Gap
- palladium monosulfide: 1.6 eV
- Pd5B2: 0 eV
- La3Pd4Si4: 0 eV
- SrPd2As2: 0 eV
- LaPd2Sb2: 0 eV
- Pd3Sn2: 0 eV